Table 4. Energy gap of some solids
Material	Eg (eV)
BaPS₃	4.3
ZrSSe	1.46
Bi1.1Sb0.9Te2S	0.36
Bi2Te1.584S1.416	0.2
ZrS	0
ScS	0
KBiP₂S₆	2.3
Nd₄(GeS₄)₃	2.62
BPS₄	3.3
Li₄P₂S₆	3.74